AgIn5S8 is a semiconductor with a band gap of 1.8 eV. The accepted value for the band gap of CuIn2Se3.5 is approximately 1.22 eV. The accepted value for the band gap of Ca2InSbO6 is 4.5 eV. InS possesses a band gap of 1.9 eV.